SrY2O4
Forbidden gap: 6.1 eV

Sr3Ti2O5F4
Forbidden gap: 3.51 eV

Bi4Ti3O12
Forbidden gap: 3.1 eV

Ba3Y4O9
Forbidden gap: 5.59 eV